[lab-measured] HoTaO4 (C2/c): effective paramagnetic moment = 10.57 μB